HfS1.66Se0.34 is a semiconductor whose band gap is around 1.73 eV. SnS1.88Se0.12 has a 2.01 eV band gap. With a band gap of 3.2 eV, Hg₃Se₂Cl₂ is a wide-gap material. The band gap is 2.95 eV in Al₂CdSe₄, against 0.97 eV in Ba₃SnSb₂Se₈. CuGa0.95In0.05Se2 has a 1.65 eV band gap. Eg(K₄GeSe₄) = 2.46 eV. Take the band gap of Cu₃TaSe₄ to be about 2.35 eV. For Ba₄SiSb₂Se₁₁, the band gap is approximately 1.43 eV. The accepted value for the band gap of Pb₃Se₂Br₂ is about 1.48 eV.